The forbidden gap of CsTaN2 is 2.2 eV. CsPbBr2.4Cl0.6 is a semiconductor. Its forbidden gap is about 2.41 eV.